Gap
- GaS0.37Se0.63: 2.24 eV
- Ga0.4In1.6Se3: 2.04 eV
- Fe1.4Ga0.6O3: 2.46 eV
- YGa2: 0 eV
- GaS: 2.5 eV
- Cu0.59Ga0.575Ge0.42S2: 2.41 eV
- NdGa2: 0 eV
- GaAs: 1.42 eV
- AgGaSiSe4: 2.63 eV
- Bi2GaNbO7: 2.75 eV